PuPt2In7
Gap: 0 eV

YInO3
Gap: 3.8 eV

Cu0.75Ag0.2InTe2
Gap: 0.93 eV

YIn3
Gap: 0 eV

InPS4
Gap: 3.44 eV

TlInGe2Se6
Gap: 2.38 eV